Band gap
- In1.2Ga0.8HgSe4: 1.79 eV
- Hg₃Mg₅: 0 eV
- HgGa₂S₄: 2.84 eV
- CsHgSbSe₃: 1.65 eV